Table 4. Energy gap of some solids
Material	E_g (eV)
YbNi₂B₂C	0
CsPbCO₃F	4.15
C₁₄H₁₀	3.9
MnC₂(SN)₂	4.2
VC	0
KC₃	0